In3Ir is a metallic conductor, and has no gap.

Ir4Sc5Si10 is a metal, with no gap.

IrAs2 possesses a gap of approximately 1.0 eV.

Ir3Lu is a metal, with no gap.

IrP2 has a 1.1 eV gap.

What is the gap of Bi2Ir? It has none, as it is a metal.